{"formula": "MnB2 (P6/mmm): Electronic specific-heat coefficient γ, per mole of metal atoms, with half of the Mn in MnB2 replaced by Cr (Mn0.5Cr0.5B2). It rises from 4.45 in MnB2 in the same data set (CrB2: 13.6), so the alloy stays metallic, with more states at the Fermi level", "source": "measured", "value [mJ/(mol K2)]": 14.9}